Measured properties

formula, source, value [A]
"NiO (R-3m, powder): Cubic rock-salt lattice constant of NiO with 10% of the Ni replaced by Fe, down from 4.1852 A undoped", measured, 4.1706
"K2SnCl6 (P4/mnc, powder, P21/n setting, 40 K): Lattice constant c of the low-temperature monoclinic phase (No. 14) at 40 K, in the P21/n setting, whose axes correspond to those of the P4/mnc cell", measured, 9.9222
"AlPd (Pm-3m, polycrystal, 30 K): Mn-Al nearest-neighbour bond length at 30 K (±0.017 Å) around Mn on the Pd site of B2 AlPd, with nominally half of the Pd replaced by Mn (Al2MnPd)", measured, 2.618
"Eu(CoP)2 (I4/mmm, powder): Eu-P distance in EuCo2P2 with 10% of Co replaced by Ni, nearly unchanged from the 3.137 A of the undoped compound", measured, 3.129
"CaO (Fm-3m, powder, 295 K): Cd-Ca second-neighbour distance around Cd in rocksalt CaO with 10% of the Ca replaced by Cd, at room temperature", measured, 3.397
"LiNbO3 (R3c, powder): Length of the three long Fe-O bonds of Fe3+ on the Li site in oxidised LiNbO3 with 1 mol% Fe (the long Li-O bond in the undoped crystal is about 2.26 A)", measured, 2.07
SiO2 (P3221): Lattice constant a of alpha-quartz under 1.97 GPa of hydrostatic compression; it shrinks from 4.91296 A at ambient pressure, measured, 4.8307
"Eu(SiIr)2 (I4/mmm, (001) face, 30 K): Spacing between the topmost Eu layer and the Si layer beneath it at the unreconstructed, inward-relaxed Eu-terminated (001) cleavage face of a bulk EuIr2Si2 crystal, at about 30 K (the spacing itself, not its change; uncertainty 0.03 A)", measured, 1.22
"LaNbO4 (C2/c, powder, I2/c setting, 293 K): Lattice constant a in the body-centred I2/c setting (not the standard C2/c a) of LaNbO4 with 25% of Nb replaced by Sb, at 20 °C", measured, 5.4785
"CuH3C4IN (P-1, 110 K): Shortest Ag-Ag distance in the metal-iodide staircase chain at 110 K when all the Cu in layered Cu2I2(1,5-naphthyridine) is replaced by Ag; longer than the shortest Cu-Cu distance, 2.7093 A at 294 K, in the unsubstituted crystal", measured, 2.9277
"WO3 (P4/ncc, powder, 1200 K): Lattice constant c of WO3 after the change to the P4/nmm phase, at 1200 K, against 7.8626 A for the doubled cell of the P4/ncc phase at 1100 K (the difference includes thermal expansion)", measured, 3.9348
"SiC (F-43m, powder): Cubic lattice constant of rocksalt SiC at 62.4 GPa and room temperature, against 4.06 A for zinc-blende SiC in the same diffraction pattern", measured, 3.831
"CaMoO4 (I41/a): Lattice constant a of scheelite CaMoO4 under a hydrostatic pressure of 4.19 GPa, down from 5.222 A at ambient pressure", measured, 5.1515
"SrFe2Se2O (Pmmn, powder, 10 K): Fe-S bond length between spin ladders (along c) at 10 K with all Se replaced by S (SrFe2S2O); the same Fe-Se bond in SrFe2Se2O is 2.446 A", measured, 2.33
"Y2Si2O7 (C2/m, powder): Lattice constant c of Y2Si2O7 in the gamma form (P21/c, two formula units per cell) instead of the C2/m beta form; the absolute value in the P21/c cell, not a difference", measured, 5.5822
"Zr (P63/mmc, polycrystal, 298 K): Lattice constant c of hcp Zr compressed to 5.34 GPa at 298 K, down from 5.146 A at zero pressure", measured, 5.061
"Se (R-3m, powder, 295 K): Lattice constant a (hexagonal axes) of beta-Po-type Se at a pressure of 148 GPa, where it coexists with bcc Se", measured, 3.845
"GeTe (R3m, powder, 295 K): In-plane lattice constant of the doubled hexagonal cell (twice the standard a) at room temperature with 5% of Ge replaced by Sn, up from 8.332 Å in undoped GeTe", measured, 8.362
"LiNbO3 (R3c): Hexagonal lattice constant c of LiNbO3 grown from a congruent melt with 0.0034 wt% B in the charge (only 8-9e-5 wt% B enters the crystal); smaller than the 13.8631 A of undoped congruent LiNbO3, which the authors ascribe to a higher Li/Nb ratio, not to B on Li sites", measured, 13.859
"SiC (R3m, 15-layer polytype): In-plane lattice constant a of wurtzite 2H-SiC (P63mc; a second study gives 3.076 A), against 3.080 A for rhombohedral 15R-SiC (R3m, hexagonal axes) from a separate study: a is unchanged within the scatter between studies. The value is the 2H constant itself, not the difference", measured, 3.079
BeO (P63mc): Lattice constant a under 5.0 GPa of hydrostatic pressure (down from 2.6983 Å at ambient pressure), measured, 2.6776
"K2PdCl4 (P4/mmm, 290 K): Pd-halogen bond length, averaged over the disordered Cl/Br site, with 38% of the Cl replaced by Br (2.313 A in pure K2PdCl4)", measured, 2.385
"Fe (Im-3m, polycrystal, 295 K): Average distance from a substitutional Cr atom to its first-shell neighbours in bcc Fe containing 6.2 at.% Cr, by Cr K-edge EXAFS at room temperature", measured, 2.48
"TiO2 (P21/c, powder): Lattice constant a of baddeleyite-type (P21/c) TiO2 with half of the Ti replaced at random by Hf, under a pressure of 8.65 GPa at room temperature (not a zero-pressure value)", measured, 4.838
"BiI (C2/m, 302 K): Lattice constant a of beta-Bi4I4 (C2/m, single-layer stacking) at 302 K; 0.185 A longer than the 14.1745 A of the same crystal as alpha-Bi4I4 (C2/m, double-layer stacking) at 135 K, thermal expansion included", measured, 14.359
"Ni(HO)2 (P-3m1, nanostructure): Distance from Fe3+ substituting for Ni to its nearest metal neighbours in the layer (second shell, which the authors label Fe-Fe) in beta-Ni(OH)2 with Fe:Ni = 1:5 (one metal atom in 6), before electrochemical oxidation; an absolute distance from a fit to Fe K-edge X-ray absorption data", measured, 3.04
"KBe2BO3F2 (R32, powder, 295 K): Lattice constant a (hexagonal axes) at 9.7 GPa hydrostatic pressure, slightly up from 4.429 A at ambient pressure", measured, 4.436
"AsI3 (R-3, powder, 295 K): Lattice constant a (hexagonal axes) under a pressure of 101.6 kbar at room temperature; it shrinks from 7.208 A at ambient pressure", measured, 6.53
"Ni (Fm-3m): Nearest-neighbour interatomic distance in cubic Ni with 20 at.% Mn; the same distance, within 0.01 A, was found with 25 at.% Mn", measured, 2.53
"NaS (P-62m): Lattice constant c of NaS in its P63/mmc form (β-Na2S2, Li2O2 type with S2 dumbbells along c, 4 NaS per cell). The P-62m form (α-Na2S2, 6 NaS per cell) has c = 5.394 Å in the same study", measured, 10.228
"NaMnF4 (P21/c, powder, 4 K): Lattice constant b (in the layer, P21/c) in the antiferromagnetic state at 4 K, against 4.892(1) Å in the paramagnetic state at 70 K; the difference includes ordinary thermal contraction", measured, 4.889
"CoSi (P213): Nearest-neighbour Co-Si bond length at room temperature with 10% of the Si in CoSi replaced by Ge; absolute length, +/-0.01 A, against 2.33 A in pure CoSi", measured, 2.34